The band gap of CaMg2AlN3 is 3.54 eV. Another example is CaNbO2N, with a band gap of around 2.0 eV. CaPd2Ge2 is metallic, so its band gap is 0 eV. It takes approximately 3.6 eV to lift an electron across the band gap of Ca3WO6. CsCa2Nb3O10 is a wide-gap material whose band gap is 3.65 eV. Eg(Ca4Bi6O13) = 2.82 eV. CaAl2Si2 is a metal, with no band gap. The valence and conduction bands of Ca3N2 are separated by 1.55 eV. For Ca5C60, the band gap is zero. CaMgZnN2 is a semiconductor. Its band gap is approximately 2.45 eV.